K0.8Ti1.73Li0.27O4 is characterized by a band gap of approximately 3.79 eV.

Another example is LiZnPS4, with a band gap of 3.38 eV.